The accepted value for the forbidden gap of CuP2 is 1.55 eV. The forbidden gap of Nb2P5 is 0 eV, as it is metallic. TlSbP2Se6 is characterized by a forbidden gap of approximately 1.68 eV. Tl3PS4 is known to have a forbidden gap of about 2.2 eV.